RbAu(IO3)4 exhibits a gap of 2.5 eV. RbTiPO5 has a wider gap (3.35 eV) than Rb2TeI6 (1.43 eV). Take the gap of Rb2Hg6S7 to be 1.55 eV.